Ga0.917In0.083As0.079Sb0.921
Gap: 0.62 eV

In2O3
Gap: 2.8 eV

CuGa0.25In0.75Se2
Gap: 1.13 eV

CuIn5S8
Gap: 1.3 eV

AgInTe2
Gap: 0.96 eV

U3Ir
Gap: 0 eV